The accepted value for the band gap of CsCuTeS3 is 2.15 eV.

Na2CuSbS3 exhibits a band gap of approximately 1.8 eV.